GeBi4Te7 is known to have a band gap of around 0.21 eV. Bi3Fe has no band gap: it is a metal. Zr3Bi has a band gap of 0 eV. It is a metal. How wide is the band gap in BiTeI? It's approximately 0.38 eV. BiNiO3 has a 1.1 eV band gap. The band gap of Cs3Sb1.86Bi0.14Cl9 is about 2.88 eV. AgBi(PS3)2 has a wider band gap (1.7 eV) than Mg3Sb1.5Bi0.5 (0.28 eV). NaBiMo1.5W0.5O8 is a wide-gap material with a band gap of 3.13 eV. The conduction band of Bi2Ti4O11 lies about 3.24 eV above its valence band.